The bandgap is 0 eV for Ir3Si5Y2, 0 eV for UIr2, 0 eV for IrNb, 0 eV for IrV2, 0 eV for Ti3Ir and 0 eV for Ir.